| Compound | E_g (eV) |
|---|---|
| Sr₅Nb₄O₁₅ | 4.04 |
| Nb₂GeC | 0 |